| Material | Band-gap energy (eV) |
|---|---|
| LiC₁₂ | 0 |
| LiEuPSe₄ | 2.0 |